Nb2SnO6
Band gap: 2.3 eV

NbRe
Band gap: 0 eV

NbAs2
Band gap: 0 eV

NbB2
Band gap: 0 eV